With an energy gap of around 2.36 eV, K₂Sn₂S₅ is a semiconductor. Another example is SnS₂, with an energy gap of about 2.2 eV. Cu₂CdSnSe₄ has an energy gap of around 0.94 eV. Eg(Cu₂Tl₂SnS₄) = 1.4 eV. Ce₃Sn is a metallic conductor, and has no energy gap. Sn2SbS1.5Se0.5I3 is a semiconductor. Its energy gap is about 1.55 eV. The energy gap of Sn₃N₄ is 1.55 eV. Another example is Cs2SnBr4.25Cl1.75, with an energy gap of approximately 3.33 eV. Take the energy gap of Cu₂NiSnSe₄ to be approximately 1.1 eV. PtSn₄ has no energy gap: it is a metal.